The band gap of LiCu3TiSe4 (1.86 eV) is narrower than that of Fe2TiO5 (2.2 eV). Consider ZrTiO4, which has a band gap of about 3.65 eV. Bi4Ti3O12's band gap is 3.1 eV.